{"formula": "MnNiGe (Pnma): Slope with hydrostatic pressure of the martensitic transition temperature between orthorhombic (TiNiSi-type) and hexagonal (Ni2In-type) MnNiGe slowly cooled from 800 °C; negative means that compression lowers it, destabilising the orthorhombic phase", "source": "experimental", "value [K/kbar]": -11.1}
{"formula": "YB6 (Pm-3m): Pressure slope dTc/dp of the superconducting transition temperature, taken from the resistive transition, linear fit from 0 to 47 kbar (negative: Tc falls from 7.5 K under pressure)", "source": "experimental", "value [K/kbar]": -0.044}
{"formula": "EuB6 (Pm-3m): Rise of the ferromagnetic Curie temperature of EuB6 per kbar of hydrostatic pressure (not biaxial strain), between ambient pressure and 10 kbar; positive means compression raises Tc", "source": "experimental", "value [K/kbar]": 0.45}
{"formula": "Tm (P63/mmc): change of the melting point per unit of pressure, dT/dP (negative: pressure lowers it), approximate initial slope from exploratory measurements", "source": "experimental", "value [K/kbar]": 12}
{"formula": "Cr2FeS4 (Fd-3m): Slope of the ferrimagnetic Curie temperature of FeCr2S4 with hydrostatic pressure (not biaxial strain), dTC/dp, approximate; positive means TC rises under compression", "source": "experimental", "value [K/kbar]": 0.9}
{"formula": "Si (Fd-3m): change of the melting point per unit of pressure, dT/dP (negative: pressure lowers it), from a melting curve followed to some tens of kbar; given as a lower bound", "source": "experimental", "value [K/kbar]": -5.8}
{"formula": "Cr3Te4 (C2/m): Change of the ferromagnetic Curie temperature (resistivity kink, 319 K at ambient pressure) per kbar of hydrostatic pressure up to 6 kbar; negative means compression lowers it. Hydrostatic compression, not biaxial strain", "source": "experimental", "value [K/kbar]": -5.9}
{"formula": "AlCr4CuS8 (F-43m, polycrystal): Slope of the antiferromagnetic ordering (Néel) temperature with hydrostatic pressure, dTN/dP, from 0 to 600 MPa; positive means TN rises under compression, from 20 K at ambient pressure", "source": "experimental", "value [K/kbar]": 0.53}